Ca (Fm-3m, polycrystal, 950 K): Volume thermal expansion coefficient of bcc (beta) calcium, the phase that replaces fcc Ca above about 716 K, at 950 K and ambient pressure (the value for the bcc phase itself, not a difference from fcc; three times the linear coefficient) by measurement -> value 8.5 1e-5 1/K
ZrO2 (P42/nmc, polycrystal, 573 to 2584 K): Mean volumetric thermal expansion coefficient of ZrO2 in the tetragonal P42/nmc phase (the unchanged structure, before it turns into fluorite), from 300 to 2311 °C; positive means expansion on heating. It is the trend through the authors' cell volume at 2311 °C and earlier measured volumes of stable and metastable tetragonal ZrO2; the cubic fluorite phase has 3.7e-5 1/K from 2311 to 2710 °C by measurement -> value 3.9 1e-5 1/K
ZnO (Fm-3m, polycrystal, 298 K): Volume thermal expansion coefficient of rocksalt ZnO at 298 K and ambient pressure, the phase before the change from rocksalt to wurtzite (the phase's own value, not a difference; positive means expansion on heating); about three times that of wurtzite ZnO, 1.57e-5 1/K by measurement -> value 4.77 1e-5 1/K
ZnO (P63mc, polycrystal, 300 to 1273 K): Volume thermal expansion coefficient after the change from wurtzite to rocksalt: the rocksalt phase's own zero-pressure value, taken as constant over 300-1273 K in an equation-of-state fit by measurement -> value 5.2 1e-5 1/K
ZnO (P63mc, polycrystal, 298 K): Volume thermal expansion coefficient after the change from wurtzite to rocksalt: the rocksalt phase's own value at 298 K and ambient pressure, about three times wurtzite's 1.57e-5 1/K by measurement -> value 4.77 1e-5 1/K
ZnO (Fm-3m, powder): Zero-pressure limit of the volume thermal expansion coefficient of compressed rock-salt ZnO, taken as constant over 300-1273 K, from a Birch-Murnaghan fit to cell volumes measured at about 3-10 GPa (B0 = 191 GPa, B' fixed at 3.54, dB/dT = -0.048 GPa/K). Positive means expansion on heating; uncertainty 0.2e-5 per K by measurement -> value 5.2 1e-5 1/K
ZrO2 (P42/nmc, polycrystal, 2584 to 2983 K): Mean volumetric thermal expansion coefficient of pure ZrO2 in the cubic fluorite phase, from 2311 to 2710 °C; positive means expansion on heating; uncertainty ±0.9e-5 1/K. This is the cubic phase's own value; the same paper gives 3.9e-5 1/K for the tetragonal P42/nmc phase from 300 to 2311 °C by measurement -> value 3.7 1e-5 1/K
SiO2 (P41212, along c, 273 K): Linear thermal expansion coefficient along c of α-quartz (P3221) at 0 °C, from a polynomial fit to published measurements (positive = expands on heating). It is lower than the (23.7 ± 6.9)e-6 1/K along c for α-cristobalite (P41212), the linear term of the same review's quadratic fit over 300-550 K by measurement -> value 0.733 1e-5 1/K